Measured properties

Sr2GaO3CuS (P4/nmm, powder) was studied experimentally, and its unit cell equals c = 15.75 Å.

Ba0.5La0.5B6 (Pm-3m) was studied experimentally, and its unit cell equals a = 4.21 Å.